Gadolinium monotelluride (GdTe) is metallic, so its bandgap is 0 eV. For GdRh3B, the bandgap is zero. CsCdGdSe3 is a semiconductor whose bandgap is around 2.6 eV. GdMo6Se8 is a metal (E_g = 0 eV). It takes approximately 2.66 eV to lift an electron across the bandgap of GdBrH2. E_g(GdPdBi) = 0.08 eV. Silver gallium telluride is a semiconductor. Its bandgap is 1.32 eV. The valence and conduction bands of Ga4SnS7 are separated by about 3.1 eV. Ga4Pb4GeS12 has a 2.35 eV bandgap. The valence and conduction bands of CdGa4Sb4Te are separated by 0.8 eV.